Reported measurements

[lab-measured] CoF2 (P42/mnm): Pressure coefficient of the A1g Raman mode (364.2 cm-1 at zero pressure) of rutile CoF2 under hydrostatic pressure, not biaxial strain, at room temperature up to 3.6 GPa; positive means the mode stiffens on compression: value = 8.4 cm-1/GPa
[lab-measured] C10H8 (P21/c, 295 K): Pressure coefficient dν/dP of the intramolecular carbon-skeleton Raman mode at 1381.2 cm-1 (ambient); positive = stiffens under hydrostatic pressure: value = 6 cm-1/GPa
[lab-measured] NaFe2As2 (I4/mmm, tetragonal ThCr2Si2-type, 300 K): A1g (As z), T phase: value = 8.6 cm-1/GPa
[lab-measured] AlN (P63mc, wurtzite): A1(TO), hydrostatic pressure: value = 4.35 cm-1/GPa
[lab-measured] As2S3 (P21/c, monoclinic alpha (orpiment), 300 K): Bg(2) mode at 69 cm-1: value = 10.5 cm-1/GPa
[lab-measured] NaFe2As2 (I4/mmm, tetragonal ThCr2Si2-type, 300 K): B1g (Fe z), T phase: value = 17 cm-1/GPa
[lab-measured] Ga2S3 (Cc, powder): Zero-pressure slope with hydrostatic pressure of the A'(4) Raman mode at 143 cm-1 (linear term of a quadratic fit; positive means it stiffens on compression): value = 0.7 cm-1/GPa
[lab-measured] AlN (P63mc, wurtzite, 300 K): E2(low), uniaxial compression along c (-b~): value = 0.75 cm-1/GPa
[lab-measured] Co(HO)2 (P-3m1, powder): Pressure slope of the Raman frequency of the low-energy Eg lattice mode of beta-Co(OH)2, from a linear fit to spectra measured up to about 10 GPa (compression in a diamond anvil cell with no pressure medium, not biaxial strain); positive means the mode stiffens under compression; stated uncertainty 2.44 cm-1/GPa: value = 4.47 cm-1/GPa
[lab-measured] Al2O3 (R-3c): Pressure slope of the Eg Raman mode at 430.2 cm-1 in sapphire, up to 1 GPa; positive means the frequency rises under hydrostatic compression: value = 2.95 cm-1/GPa
[lab-measured] As (Cmce): Pressure slope of the Ag2 Raman mode of black arsenic (its highest Raman mode, 254.5 cm-1 at zero pressure), between 0.38 and 4.09 GPa at room temperature; positive means the frequency rises under compression. Gray arsenic coexists above 1.51 GPa: value = 2.44 cm-1/GPa
[lab-measured] EuCrO3 (Pnma, powder, orthorhombic perovskite, 300 K): Ag(4) octahedral rotation mode: value = 1.81 cm-1/GPa